With a band gap of 2.4 eV, NaInSnS4 is a semiconductor. Na is a metal, with no band gap. NaAl(MoO4)2 has a wider band gap (4.5 eV) than Na2Te3Mo3O16 (2.95 eV). What is the band gap of Hg4Na? It has none, as it is a metal. It takes around 3.65 eV to lift an electron across the band gap of Cs2NaYI6. For Cs2NaBiCl6, the band gap is 3.42 eV. Consider Na3Sb, which has a band gap of 1.1 eV. Na2MoO4 exhibits a band gap of approximately 4.57 eV. The accepted value for the band gap of Na2Ti6O13 is approximately 3.5 eV.